{"formula": "Fe3Se4 (C2/m, powder): Curie temperature of Fe3Se4, below which the paramagnet orders ferrimagnetically (Fe moments antiparallel between neighbouring Fe planes), for solvothermally grown submicron particles", "source": "measured", "value [K]": 323}
{"formula": "SnP (I4mm): Approximate temperature of the ferroelectric-like structural transition of SnP at ambient pressure, from nonpolar rocksalt (above) to the polar tetragonal I4mm structure (below)", "source": "measured", "value [K]": 250}
{"formula": "FePd3 (Pm-3m): Approximate temperature below which L12-ordered FePd3 with about 40% of its Pd replaced by Pt changes, rapidly but continuously on cooling, from a collinear ferromagnet to a canted two-sublattice (canted-ferrimagnetic) order of the Fe moments", "source": "measured", "value [K]": 140}